| Compound | $E_g$ (eV) |
|---|---|
| CsPb₂Br₅ | 3.4 |
| BiOBr | 2.75 |
| K₂PdBr₄ | 1.82 |
| Sb₄Br₂O₅ | 3.4 |
| CsSnCl0.3Br2.7 | 1.87 |
| Cs₄PbBr₆ | 3.9 |